The bandgap is 0 eV for Th3Al2, 2.25 eV for CuAlGeSe4, 0 eV for CePdAl3, 0 eV for NaAlSi, 4.1 eV for aluminum sulfide and 0 eV for UAl3Ni2.